Experimental results

[measured] Na0.968Ca0.032Al0.968Mg0.032Si2O6 (C2/c): elastic constant C35 = 28.7 GPa